Some typical values of the bandgap are 1.2 eV for ZnGaTe2, 2.66 eV for Zn0.97Cd0.03Se, 2.6 eV for Mn0.55Zn0.45GeN2, 3.26 eV for Zn0.95Mg0.05O, 0 eV for LaZn11 and 3.5 eV for CsZn0.25W1.75O6.